BaTe (Fm-3m, 300 K): Approximate size of the abrupt drop in the lowest direct gap of BaTe when pressure turns it from rocksalt (B1) to CsCl type (B2), at 300 K (positive means the gap falls) | measured | value 1 eV
SiC (P63mc, 4-layer polytype): Depth of the second, shallower tungsten-related level below the conduction-band edge in n-type 4H-SiC (Ec minus level; positive means inside the gap), for dilute implanted W; this level is absent in 6H-SiC | measured | value 0.17 eV
LaMnO3 (Pnma, film, 295 K): Peak energy (not the absorption onset) of the lowest, high-spin intersite Mn eg-eg optical band at room temperature in a film with about 8% La vacancies (Mn/La = 1.09); it lies lower than the 1.65 eV of a Mn-deficient film (Mn/La = 0.92) in the same study | measured | value 0.95 eV
GaP (F-43m, 4.2 K): Position of the Cr3+/Cr2+ single-acceptor level (0/-) of dilute substitutional Cr on the Ga site in GaP at 4.2 K; positive means above the valence-band maximum | measured | value 1.125 eV
GaTe (C2/m): Height above the valence band maximum of a deep acceptor level in undoped GaTe, tentatively assigned from its growth on annealing to the doubly ionised Ga vacancy (Ga site not identified) | measured | value 0.67 eV
Nb (Im-3m): Formation energy of one Nb monovacancy in bcc niobium (positive means it costs energy to form): upper end of the range of experimental values, 2.6 to 3.07 eV | measured | value 3.07 eV
Nb3Cl8 (P-3m1, film, 1 layer, 4.6 K): Peak-to-peak separation of the lower and upper Hubbard bands in the tunnelling spectrum of a one-layer Nb3Cl8 sheet (between peak maxima, so larger than the edge-to-edge gap) | measured | value 1.6 eV
BaSi2 (Pnma, film): Activation energy for lattice (not grain-boundary) diffusion of implanted phosphorus atoms in BaSi2, from anneals at 500 to 600 C (uncertainty 0.6 eV; positive barrier) | measured | value 1.1 eV
TiTe2 (P-3m1, film, 1 layer): Energy of the conduction-band minimum at M relative to the Fermi level (negative is below it) in single-layer TiTe2 with no Se, in the normal state; it rises to -0.03 eV when all Te is replaced by Se | measured | value -0.08 eV
InSe (R3m): Height above the valence-band maximum of the acceptor level that dominates conduction above 180 K in Pb-doped InSe (positive = above the band edge); the authors think it probably comes from defects or complexes due to Pb precipitated between the layers, not from Pb on In sites | measured | value 0.48 eV
Sr3V2O8 (R-3m, polycrystal): Activation energy of bulk oxide-ion conduction with Mo on 5% of the V sites (Sr3V1.9Mo0.1O8.05), 300 to 700 degC in O2; unchanged within error from 0.878 eV in the undoped crystal's high-temperature regime | measured | value 0.882 eV
KCl (Fm-3m): Enthalpy to form one Schottky pair (one K vacancy plus one Cl vacancy, separated) in KCl; positive means it costs energy | measured | value 2.26 eV
AlCuS2 (I-42d, powder, 298 K): Photon energy of the broad orange photoluminescence band at 298 K in defective CuAlS2 annealed at 1073 K (band gap about 3.5 eV); attributed, with the help of calculations, to recombination between Al-on-Cu antisite donors and Cu-vacancy acceptors | measured | value 1.9 eV
AlCuS2 (I-42d, film): Larger of the two measured sub-band gaps between the Sn-induced intermediate band and the host's band edges in Sn-doped CuAlS2 (a positive transition energy, not a shift). The Sn nominally replaces Al, not Cu; the paper's films have 2 and 4% of Al replaced, and the abstract doesn't say which gave this value | measured | value 1.91 eV
LiCl (Fm-3m): Photon energy of the absorption peak of the F centre (neutral Cl vacancy) in LiCl assigned to excitation from its bound 1s level up to the conduction band at the L point | measured | value 4.5 eV
SiC (P63mc, 4-layer polytype): Depth below the conduction band edge (positive = inside the gap) of the deeper of the two levels of trace Ti in n-type 4H-SiC | measured | value 0.17 eV
V2O5 (Pmmn, nanostructure): Approximate binding energy below the Fermi level of the occupied V4+ mid-gap photoemission peak attributed to oxygen vacancies in oxygen-deficient V2O5; positive means below the Fermi level; vacancy site not resolved | measured | value 1 eV
InAs (F-43m): Arrhenius activation energy for the diffusion of Zn dopant into n-type InAs between 600 and 900 °C (positive = diffusion gets faster on heating); an effective value, probably mixing substitutional and interstitial paths | measured | value 0.93 eV
SnS2 (P-3m1, 4-layer polytype): Indirect band gap of SnS2 in the 4H polytype (P63mc) instead of the P-3m1 form, at room temperature, from the absorption edge (the gap itself, not a shift) | measured | value 2.22 eV
SnO2 (P42/mnm): Depth of the donor level attributed to the oxygen vacancy (F-centre) in bulk SnO2: about 0.15 eV (positive means below the conduction band minimum), from the 1965 and 1973 electrical studies of Marley and Dockerty and of Samson and Fonstad | measured | value 0.15 eV
Cu (Fm-3m): Arrhenius activation energy for diffusion of dilute Co impurity atoms in fcc Cu, measured from 640 to 848 K (a positive barrier for Co transport, not a heat of solution) | measured | value 2.22 eV
Cs2AgBiCl6 (Fm-3m): Approximate decrease of the measured band gap of cubic Cs2AgBiCl6 as pressure rises from 1 atm to about 5 GPa (positive means the gap narrows) | measured | value 0.08 eV
GaSe (P63/mmc): Height of the acceptor level above the valence-band top in GaSe doped with 0.1 to 1 at.% Mn, from the 1.82 eV conduction-band-to-acceptor emission | measured | value 0.3 eV
RbI (Fm-3m, 295 K): Peak photon energy of the F absorption band (I vacancy holding one electron, the neutral vacancy) in rock-salt RbI at room temperature and one atmosphere | measured | value 1.66 eV
SrTiO3 (Pm-3m): Height of the Fe3+/Fe4+ charge-transition level of dilute Fe on the Ti site above the valence band maximum of SrTiO3; lower end of the quoted range of 0.8 to 0.9 eV | measured | value 0.8 eV
MgO (Fm-3m): Approximate photon energy of the luminescence band of Ge2+ impurity centres in MgO; an emission of the dopant inside the host gap, not a band edge | measured | value 3.2 eV
CdTe (F-43m): Height above the valence-band maximum of the deep acceptor level that sets the hole density in Pb-doped CdTe (5e18 to 5e19 Pb per cm3 in the melt); the authors link it to acceptor defects that compensate the Pb donor, not to isolated Pb on a Cd site | measured | value 0.39 eV
ZrNCl (R-3m, nanostructure): Band gap of liquid-exfoliated few-layer beta-ZrNCl nanosheets (exact layer count not stated), wider than the roughly 3 eV that a separate study gives for the bulk; the value is the gap itself, not the shift | measured | value 3.3 eV
GaSe (R3m, nanostructure, 8 layers): Depth below the conduction band minimum (positive = into the gap) of the deep acceptor level assigned to Si on the Se site, in 8-layer GaSe with about 1e20 Si per cm3; measured by DLTS, with the site assigned by comparison with DFT | measured | value 0.88 eV
C (Fd-3m, film): Photon-energy threshold of the lower of two new photoconductive levels inside the band gap of Li-doped diamond (energy needed to photoionise the level, which can be filled from the nitrogen donor; the defect's atomic structure is not stated) | measured | value 0.9 eV
GdAl2 (Fd-3m, doped, cubic Laves MgCu2 type): transfer enthalpy of In from Gd site to Al site (Al site higher) | measured | value 0.343 eV
Si (Fd-3m, film): Energy of the lowest observed (indirect) interband transition of a Si4/Ge4 superlattice (n = 4) strained to Si(001); its final state may lie in the superlattice or in the Si substrate | measured | value 0.8 eV